Experimental results

Experiments find that BaMoO4 (I41/a, powder, scheelite, tetragonal, 298 K) has a standard entropy of 160.4 J/(mol K).
Experiment gives LuFe2 (Fd-3m, 298 K) a standard entropy of 107 J/(mol K).
Experiment gives CoO (Fm-3m, 298.15 K) a standard entropy of 53 J/(mol K).
Experiment gives Zr(WO4)2 (P213, 298.15 K) a standard entropy of 257.9 J/(mol K).
Experiments find that OsO2 (P42/mnm, 298.15 K) has a standard entropy of 49.8 J/(mol K).
Experiments find that Cu3(CO3)2(OH)2 (P21/c, 298.15 K) has a standard entropy of 254.4 J/(mol K).
Experiment gives TiO2 (P42/mnm, rutile, 298 K) a standard entropy of 50.4 J/(mol K).
Experiments find that Mn3O4 (I41/amd, 298.15 K) has a standard entropy of 164.1 J/(mol K).
Experiments find that CoS0.89 (Fm-3m, 298.15 K) has a standard entropy of 45.64 J/(mol K).
Experiments find that Te (P3121, 298.15 K) has a standard entropy of 49.7 J/(mol K).
Experiment gives ZnO (P63mc, 298.15 K) a standard entropy of 43.7 J/(mol K).
Experiments find that LiBH4 (Pnma, 298.15 K) has a standard entropy of 75.84 J/(mol K).
Experiment gives HgO (Pnma, 298.15 K) a standard entropy of 70.3 J/(mol K).
Experiment gives Zn0.82Co0.18O (P63mc, 298.15 K) a standard entropy of 45.2 J/(mol K).
Experiment gives Al2Si2O5(OH)4 (P1, 298.15 K) a standard entropy of 200.4 J/(mol K).
Experiments find that BiSCl (Pnma, give or take 3.5, at 298 K, from decomposition pressures) has a standard entropy of 127 J/(mol K).
Experiments find that NaHF2 (R-3m, 298.15 K) has a standard entropy of 90.92 J/(mol K).
Experiment gives KAlSi3O8 (P-1, 298.15 K) a standard entropy of 214.2 J/(mol K).
Experiment gives Dy (P63/mmc, 298.15 K) a standard entropy of 75.6 J/(mol K).
Experiments find that In2O3 (Ia-3, 298.15 K) has a standard entropy of 104.2 J/(mol K).
Experiments find that Ca2MgSi2O7 (P-421m, 298.15 K) has a standard entropy of 212.5 J/(mol K).
Experiments find that FeS (P-62c, 298.15 K) has a standard entropy of 60.3 J/(mol K).
Experiment gives Er2Ti2O7 (Fd-3m, 298.15 K) a standard entropy of 272 J/(mol K).
Experiment gives Ag2S (P21/c, 298.15 K) a standard entropy of 142.9 J/(mol K).
Experiment gives Cu8GeSe6 (P63cm, 298 K) a standard entropy of 604.1 J/(mol K).
Experiments find that MnS (Fm-3m, 298.15 K) has a standard entropy of 80.3 J/(mol K).
Experiments find that TlBr (Pm-3m, 298.15 K) has a standard entropy of 120.5 J/(mol K).
Experiments find that LiAsF6 (R-3, 298.15 K) has a standard entropy of 173.4 J/(mol K).
Experiment gives BiSI (Pnma, give or take 1.6, at 298 K, by electromotive force measurements) a standard entropy of 139 J/(mol K).
Experiments find that AsI3 (R-3, 298.15 K) has a standard entropy of 213.1 J/(mol K).
Experiments find that MgS (Fm-3m, 298.15 K) has a standard entropy of 50.3 J/(mol K).
Experiment gives CaF2 (Fm-3m, 298.15 K) a standard entropy of 68.49 J/(mol K).